LuPd3 is a metal (Eg = 0 eV). PdAuScAl is a metal, with no band gap.